Reported measurements

composition	thermal conductivity (measured) [W/(m K)]
Nb0.4V0.6FeSb (F-43m, 300 K)	5.5